Another example is In0.7Ga0.3As, with a band gap of around 0.58 eV. InPS₄ is known to have a band gap of 3.44 eV. EuRhIn is a metal, with no band gap. For strontium indium oxide (SrIn₂O₄), Eg = 3.6 eV. LaInPt is a metallic conductor, and has no band gap. Ca₂InN has a band gap of 0 eV. It is a metal.